{"formula": "EuCr2As2 (I4/mmm, in the basal plane, from the magnetic susceptibility, on a single crystal, for Eu)", "source": "measured", "Curie-Weiss temperature [K]": 19}
{"formula": "Sr2CuWO6 (I4/m)", "source": "measured", "Curie-Weiss temperature [K]": -116}
{"formula": "Lu(Fe2Ge)2 (P42/mnm, from the magnetic susceptibility, on a polycrystal)", "source": "measured", "Curie-Weiss temperature [K]": -90}
{"formula": "EuPd2P2 (I4/mmm, give or take 3, from the magnetic susceptibility, on a single crystal)", "source": "measured", "Curie-Weiss temperature [K]": -30}
{"formula": "CaCu3Ti4O12 (Im-3, the weakest of four ceramics tempered for different times, from the magnetic susceptibility, on a polycrystal)", "source": "measured", "Curie-Weiss temperature [K]": -34.6}
{"formula": "CoAl2O4 (Fd-3m, by SQUID magnetometry, on a powder)", "source": "measured", "Curie-Weiss temperature [K]": -109}
{"formula": "Sr2HoRuO6 (P21/c)", "source": "measured", "Curie-Weiss temperature [K]": -20}
{"formula": "Ni3V2O8 (Cmce, give or take 2, along a, from the magnetic susceptibility, on a single crystal)", "source": "measured", "Curie-Weiss temperature [K]": -17}
{"formula": "Nb3CrS6 (P6322, in the basal plane, above 160 K, by magnetometry, on a single crystal)", "source": "measured", "Curie-Weiss temperature [K]": 127}
{"formula": "Dy2CoGa8 (P4/mmm, a mean over directions, from the magnetic susceptibility, on a single crystal, for Dy)", "source": "measured", "Curie-Weiss temperature [K]": -32}
{"formula": "Gd2Sn2O7 (Fd-3m)", "source": "measured", "Curie-Weiss temperature [K]": -8.6}
{"formula": "MnSb2O6 (P321, from the magnetic susceptibility, on a powder)", "source": "measured", "Curie-Weiss temperature [K]": -19.6}